The conduction band of FeC2(SN)2 lies around 3.2 eV above its valence band.

Another example is NdSF, with a band gap of 2.6 eV.

The band gap in LiEuAsS3 amounts to 2.0 eV.

The band gap of GdSF is about 2.53 eV.

Bi2Te1.584S1.416 and CaCe2S4 have band gaps of 0.2 and 2.15 eV, respectively.